ErCrO₃ is a wide-gap material. Its band gap is approximately 3.28 eV. BaO₃Os has a band gap of 0 eV. It is a metal. What is the band gap of Te₂P₂O₉? It is 4.3 eV. Ca2.5Sr0.5Ti2O7 (E_g = 3.9 eV) is a wide-gap material. The valence and conduction bands of ZnO are separated by 3.35 eV. Ba₂WO₅ is a wide-gap material whose band gap is approximately 3.9 eV. For C₃₀H₃₈N₂O₂S₂, the band gap is 2.52 eV. The valence and conduction bands of Eu₂SiO₄ are separated by 2.5 eV. BaZr0.5Sn0.5O3 possesses a band gap of 4.2 eV. K₃Ta₃B₂O₁₂ is characterized by a band gap of about 4.0 eV.